Band gap
- YZnAsO: 1.9 eV
- ZnCdSe2: 2.1 eV